ZnAl2Se4's band gap is approximately 3.5 eV.

With a band gap of 2.45 eV, AlP is a semiconductor.

Al8Fe4Np is metallic, so its band gap is 0 eV.

V3Al is metallic, so its band gap is 0 eV.

UAl2Si2 is metallic, so its band gap is 0 eV.

Cu1.1Al0.9Se1.9 is characterized by a band gap of 2.61 eV.